GeS0.39Se0.61 is a semiconductor whose forbidden gap is 1.33 eV. The forbidden gap in La2CuSbS5 amounts to 2.06 eV. The valence and conduction bands of Eu3S4 are separated by approximately 1.7 eV. For Re6S8Br2, the forbidden gap is 1.7 eV. The forbidden gap in BaAu2S2 amounts to approximately 2.49 eV. Pb19As26S58 is known to have a forbidden gap of around 1.59 eV.